CuInS0.4Se1.6 is known to have a forbidden gap of approximately 0.99 eV.

How wide is the forbidden gap in Cd0.45Mg0.55Se? It's 2.82 eV.

Consider Ga2Se1.2Te1.8, which has a forbidden gap of about 1.3 eV.

CsAgSe4 has a forbidden gap of around 1.63 eV.

With a forbidden gap of approximately 1.86 eV, LiCu3TiSe4 is a semiconductor.

Copper aluminum selenide has a 2.67 eV forbidden gap.